CeAu2Si2 has a forbidden gap of 0 eV. It is a metal.

For CeAl2Ga2, the forbidden gap is zero.

Ce6Si4S17 (E_g = 2.56 eV) is a semiconductor.

CeFe4P12 is characterized by a forbidden gap of approximately 0.13 eV.